Bandgap
- CsHfCuSe₃: 1.2 eV
- cesium hexachlorohafnate: 5.6 eV